Y2Ta2O5N2's band gap is about 2.2 eV. C30H38N2O2S2 (E_g = 2.52 eV) is a semiconductor. Li3CaMnN3 possesses a band gap of around 1.19 eV. For CuN3, the band gap is approximately 4.17 eV. The valence and conduction bands of Ba3Si6O12N2 are separated by 5.25 eV. AlN is known to have a band gap of about 6.2 eV.